Laboratory data

According to lab measurements, LaNi5 (P6/mmm, polycrystal, elastic, 3 K) has a Debye temperature of 375 K.